Band gap
- La4Se3O4: 1.89 eV
- AgAlO2: 2.95 eV